Co2MnGa is metallic, so its band gap is 0 eV.

For cobalt dichloride (CoCl2), the band gap is 3.35 eV.

YCo2 has a band gap of 0 eV. It is a metal.

La2CoIrO6 is characterized by a band gap of 0.26 eV.

$E_g$(cobalt phosphosulfide (CoPS)) = 0.4 eV.

CoSn has no band gap: it is a metal.

UCoSn has a band gap of 0 eV. It is a metal.

What is the band gap of YCo3B2? It has none, as it is a metal.

The band gap of TbCo9Si4 is 0 eV, as it is metallic.

LaCoAsO is metallic, so its band gap is 0 eV.